BiB₂O₄F possesses a band gap of 4.43 eV.

Zn(OH)F is a wide-gap material with a band gap of about 3.6 eV.

Another example is BaSF, with a band gap of 2.7 eV.

How wide is the band gap in PbClF? It's about 5.2 eV.

E_g(LaFS0.25Se0.75) = 2.28 eV.

With a band gap of around 0.9 eV, BaFMgBi is a semiconductor.